| compound | saturation moment per atom [μB], experimental |
|---|---|
| MnAlCoNi (Pm-3m, 5 K) | 1.2 |
| NaYbS2 (R-3m, in the basal plane) | 0.4 |
| La2NiMnO6 (P21/c, ceramic, B-site ordered monoclinic double perovskite, 10 K) | 0.42 |
| CoS2 (Pa-3, cubic pyrite, 2 K) | 0.32 |
| PrNiGe2 (Cmcm, along b, 5 K) | 0.64 |
| PrB4 (P4/mbm) | 0.42 |
| FeGe (P213, film, cubic B20, 5 K) | 0.49 |
| Ho2Mn2O7 (Fd-3m, powder, 5 K) | 1.2 |